Beryllium orthosilicate (Be2SiO4) is known to have a bandgap of 8.5 eV. The accepted value for the bandgap of cesium triborate (CsB3O5) is approximately 7.42 eV. For ThSeO, the bandgap is approximately 1.65 eV. The bandgap of barium indate (Ba2In2O5) (2.94 eV) is narrower than that of yttrium vanadate (3.7 eV). BaLa4Ti4O15 has a 3.85 eV bandgap.